The band gap is 7.7 eV in Al4SiO8, against 0.71 eV in Si0.068Ge0.916Sn0.016.

Fe3Sc2Si5 is a metallic conductor, and has no band gap.

SiSn2S4 exhibits a band gap of 2.0 eV.